The forbidden gap is 1.1 eV for Cu₂NiSnSe₄, 0.88 eV for Li₃CuO₃, 2.09 eV for C₁₆H₂₄Br₂Cl₂CuN₂ and 2.67 eV for CuAlSe₂.